Zr2SC is a metal, with no band gap. With a band gap of around 2.08 eV, CeSF is a semiconductor. ZnS0.7O0.3 is a wide-gap material. Its band gap is 3.1 eV. The band gap in SnS1.4Se0.6 amounts to 1.65 eV.